Laboratory data

## BaZrF6 (Cmme, 293 K)
Experimental results
unit cell: a = 7.681 Å, b = 11.357 Å, c = 5.511 Å, 15.02 Å³ per atom

## Pd0.7282Au0.2718 (Fm-3m)
Experimental results
unit cell: a = 3.935 Å

## B5H4NO10 (P21/c)
Experimental results
unit cell: 10.44 Å³ per atom

## VTe2 (P-3m1, film, 1 layer)
Experimental results
unit cell: a = 3.63 Å

## MgCo4O5 (Fm-3m)
Experimental results
unit cell: a = 4.252 Å

## C10H9NO4 (P-1, 293 K)
Experimental results
unit cell: 9.75 Å³ per atom

## Al2O3 (Pna21)
Experimental results
unit cell: a = 4.834 Å, b = 8.31 Å, c = 8.935 Å, 8.97 Å³ per atom

## IrRh2 (Fm-3m)
Experimental results
unit cell: a = 3.81 Å

## C16H14FeN6S4 (P-1, 293 K)
Experimental results
unit cell: 12.38 Å³ per atom

## Pr5Co2B6 (R-3m)
Experimental results
unit cell: a = 5.457 Å, c = 24.718 Å, 16.35 Å³ per atom

## Fe3PH6PbSO14 (R3m)
Experimental results
unit cell: a = 7.28 Å, c = 16.821 Å, 9.90 Å³ per atom

## Ti0.25Zr0.25Hf0.25Sn0.25O2 (Pbcn, alpha-PbO2 type, orthorhombic, 300 K)
Experimental results
unit cell: a = 4.836 Å, b = 5.639 Å, c = 5.138 Å

## NaYbNiWO6 (P21, 300 K)
Experimental results
unit cell: 11.19 Å³ per atom

## LaLiGe2 (Pnma, 200 K)
Experimental results
unit cell: b = 4.006 Å

## HoInCo4 (F-43m, powder, 300 K)
Experimental results
unit cell: a = 7.081 Å

## CdS (P63mc)
Experimental results
unit cell: a = 4.136 Å, c = 6.714 Å

## MnCu2Sn (Fm-3m)
Experimental results
unit cell: a = 6.16 Å, 14.61 Å³ per atom

## Mn2O3 (I213)
Experimental results
unit cell: a = 9.41 Å, 10.42 Å³ per atom

## Rb4CdBr6 (R-3c)
Experimental results
unit cell: a = 13.033 Å, c = 16.268 Å, 36.26 Å³ per atom

## ZnH6Se2O8 (P21/c)
Experimental results
unit cell: 10.73 Å³ per atom

## La2ScNbO7 (Fd-3m, 298 K)
Experimental results
unit cell: a = 10.674 Å

## CsZnTiF6 (Fd-3m)
Experimental results
unit cell: a = 10.5 Å

## TaPd3 (P63/mmc)
Experimental results
unit cell: a = 5.52 Å, c = 22.43 Å, 14.80 Å³ per atom

## Na2B4O7 (P-1, 298 K)
Experimental results
unit cell: 10.14 Å³ per atom

## CePd2Zn3 (P6/mmm)
Experimental results
unit cell: a = 5.384 Å, c = 4.277 Å

## Ti0.548Zr0.452O2 (Pbcn)
Experimental results
unit cell: a = 4.776 Å, b = 5.501 Å, c = 5.025 Å

## La2CoMnO6 (P21/c, ceramic, monoclinic ordered double perovskite, P21/n setting, 300 K)
Experimental results
unit cell: b = 5.485 Å, c = 7.777 Å

## C19H24N2O4 (P21/c, 295 K)
Experimental results
unit cell: a = 11.138 Å, b = 47.332 Å, c = 14.436 Å

## Mn2Al3Si3H3O14 (P21/m)
Experimental results
unit cell: 9.33 Å³ per atom

## SnSO4 (Pnma)
Experimental results
unit cell: a = 8.799 Å, b = 5.319 Å, c = 7.115 Å, 13.87 Å³ per atom

## Mn0.83Ge0.93Bi1.99Te5 (P-3m1)
Experimental results
unit cell: a = 4.284 Å, c = 17.225 Å

## CaGe0.2Si1.8 (R-3m, trigonal rhombohedral tr6 (CaSi2 type))
Experimental results
unit cell: a = 3.861 Å